Band gap
- RuSb: 0 eV
- Cs3Sb0.26Bi1.74Cl9: 2.95 eV
- TmSbPd: 0.09 eV
- Ce3Pt3Sb4: 0.08 eV